K₃Ta₃B₂O₁₂
Band gap: 4.0 eV

HfO₂
Band gap: 5.8 eV

CuNb₃O₈
Band gap: 1.3 eV

Tl₂O₃
Band gap: 1.4 eV

Pr₄Se₃O₄
Band gap: 1.87 eV

V₆O₁₃
Band gap: 0.12 eV

Na₂Ti₆O₁₃
Band gap: 3.5 eV

Sr0.93La0.07TiO3
Band gap: 3.15 eV

SrY₂O₄
Band gap: 6.1 eV

La3Ga5.5Nb0.5O14
Band gap: 3.95 eV